ScV0.2P0.8O4 and Ba₂ScSbO₆ have bandgaps of 4.18 and 4.2 eV, respectively. E_g(ScVO₄) = 3.49 eV. ScC is a metallic conductor, and has no bandgap. ScNbO₄ is known to have a bandgap of about 4.8 eV. It takes 5.4 eV to lift an electron across the bandgap of KSc(SeO₃)₂.